Gap
- Na2MnGe2Se6: 1.93 eV
- NaFe(WO4)2: 2.3 eV
- Na4MgGe2Se6: 2.53 eV
- Cu3NbS3.4Se0.6: 2.44 eV
- Ba2YNbO6: 3.8 eV
- LiNbO3: 4.0 eV
- NiNb2O6: 2.2 eV
- LiBi4Nb3O14: 3.0 eV
- Nb3Be2: 0 eV
- Nb5Se4: 0 eV